Table 9. Bandgap of some solids
Material	$E_g$ (eV)
As4S4	2.5
FeAs2	0.2
NaSnAsS4	2.17
RuAs2	0.8
RbEuAsS3	2.0
Na0.35K0.65AsSe2	2.01